The energy gap is 3.0 eV for Mg(ScS2)2, 1.68 eV for magnesium nickel hydride (Mg2NiH4), 2.0 eV for dimagnesium cobalt pentahydride (Mg2CoH5), 2.4 eV for MgZn3Te4, 3.41 eV for PMN (Pb3MgNb2O9) and 0 eV for magnesium diboride.